What is the band gap of Cd3Mg? It has none, as it is a metal. Cs4Cd(BiCl6)2 is characterized by a band gap of about 3.2 eV. How wide is the band gap in CdYb2S4? It's approximately 2.5 eV. CsCdTbSe3 is characterized by a band gap of 2.67 eV.